## LuB2Ru3 (P6/mmm)
Experimental results
unit cell: a = 5.439 Å, c = 3.016 Å, 12.88 Å³ per atom

## NdPt (Cmcm, polycrystal)
Experimental results
unit cell: a = 3.846 Å

## C6H5O8Tb (P-1, 293 K)
Experimental results
unit cell: 10.27 Å³ per atom

## Y2NiMnO6 (P21/c, powder, 10 K)
Experimental results
unit cell: a = 5.22 Å, b = 5.553 Å

## InSe (P-6m2)
Experimental results
unit cell: a = 4.005 Å, c = 16.64 Å

## IF5 (C2/c)
Experimental results
unit cell: 15.91 Å³ per atom

## BaIn2O4 (P21/c)
Experimental results
unit cell: 14.68 Å³ per atom

## LuBi2IO4 (P4/mmm, powder)
Experimental results
unit cell: a = 3.872 Å, c = 9.546 Å

## ErAl20Cr2 (Fd-3m)
Experimental results
unit cell: a = 14.497 Å, 16.56 Å³ per atom

## SmFe0.8Ru0.2AsO0.85F0.15 (P4/nmm, tetragonal ZrCuSiAs-type (1111), 300 K)
Experimental results
unit cell: a = 3.951 Å, c = 8.446 Å

## Mn5Si0.1P0.9B2 (I4/mcm, 295 K)
Experimental results
unit cell: a = 5.539 Å, c = 10.475 Å

## C12H12CuN10O6 (P-1, 173 K)
Experimental results
unit cell: 10.34 Å³ per atom

## Cs2NaGdF6 (Fm-3m, 293 K)
Experimental results
unit cell: a = 9.125 Å

## Co2Ti0.2V0.8Sn (Fm-3m)
Experimental results
unit cell: a = 5.963 Å

## MgP4Rh6 (P-6m2)
Experimental results
unit cell: a = 7.029 Å, c = 3.519 Å, 13.69 Å³ per atom

## Yb0.33Ca0.67Pd2Al3 (P6/mmm, hexagonal YNi2Al3 type, 300 K)
Experimental results
unit cell: a = 9.341 Å, c = 4.23 Å

## Pr2TeO2 (I4/mmm)
Experimental results
unit cell: c = 12.858 Å

## Cs2KMnF6 (I4/mmm)
Experimental results
unit cell: a = 6.319 Å, c = 9.257 Å

## TbCo9Si4 (I4/mcm, polycrystal, 295 K)
Experimental results
unit cell: a = 7.75 Å, c = 11.479 Å

## VCdAgO4 (Pnma)
Experimental results
unit cell: a = 9.786 Å, b = 6.994 Å, c = 5.439 Å, 13.29 Å³ per atom

## YbZn2Sb2 (P-3m1)
Experimental results
unit cell: a = 4.446 Å, c = 7.426 Å

## BaSi2O5 (Pnma, powder)
Experimental results
unit cell: a = 13.538 Å, b = 7.696 Å, c = 4.636 Å

## CaCo0.369Ni1.571As2 (I4/mmm)
Experimental results
unit cell: a = 4.046 Å, c = 9.976 Å

## Sr2Fe0.97Te0.89O6 (C2/m, 295 K)
Experimental results
unit cell: b = 5.593 Å

## C6H4Br5Mo2Se4 (R-3, 100 K)
Experimental results
unit cell: a = 17.258 Å, c = 14.668 Å, 20.02 Å³ per atom

## H2C2NO (Pbca, 130 K)
Experimental results
unit cell: a = 6.272 Å, b = 10.828 Å, c = 7.215 Å, 10.21 Å³ per atom

## Pb(Mo3S4)2 (R-3, polycrystal)
Experimental results
unit cell: a = 9.196 Å, c = 11.496 Å

## Ba0.2Sr0.77Eu0.03Al2O4 (P21)
Experimental results
unit cell: a = 8.52 Å, b = 8.885 Å, c = 5.18 Å

## AmSb (Fm-3m)
Experimental results
unit cell: a = 6.24 Å, 30.37 Å³ per atom

## HoRh6Ge4 (P-6m2)
Experimental results
unit cell: a = 7.138 Å

## CuH2C3SN (Ama2, 293 K)
Experimental results
unit cell: a = 7.343 Å, b = 8.592 Å, c = 12.889 Å, 12.71 Å³ per atom

## CuI (F-43m, film)
Experimental results
unit cell: a = 6.04 Å